compound	net moment (measured) [μB per formula unit]
GdCo3B2 (P6/mmm, extrapolated to 0 K and infinite field, at 4.2 K, by magnetometry, on a polycrystal)	6.5
Fe3Ge (P63/mmc, by magnetisation measurements)	6